scandium tribromide
Bandgap: 3.5 eV

ZnSc₂Se₄
Bandgap: 1.35 eV